Another example is Hg(CNO)2, with a band gap of 4.4 eV. Consider SbTaO4, which has a band gap of 3.7 eV. Sb4Br2O5 and Li2Nd2Ti3O10 have band gaps of 3.4 and 3.65 eV, respectively.